Gap
- Ag₂BaSnS₄: 1.88 eV
- silver thiophosphate (Ag₃PS₄): 2.43 eV
- AgMnO₂: 1.43 eV
- K₃AgSn₃Se₈: 1.8 eV
- AgTe₄Au: 0 eV
- pentasilver orthoperiodate: 1.4 eV
- Ag₂ZnGeS₄: 2.5 eV
- Ba₃Sc₂Ag₂Se₂O₅: 2.58 eV
- Cs₂AgF₄: 2.2 eV
- silver metaniobate (AgNbO₃): 2.8 eV